The band gap of Cu1.96Zn0.99Ge0.28Si0.74Se4 is 1.86 eV. Consider Cu2CdSiS4, which has a band gap of 2.45 eV. The band gap of Au3Cu is 0 eV, as it is metallic. Cu(OH)Cl is a semiconductor. Its band gap is 2.4 eV. Eg(Ti0.99Cu0.01O2) = 3.08 eV. Eg(Cu2PbGeS4) = 1.55 eV.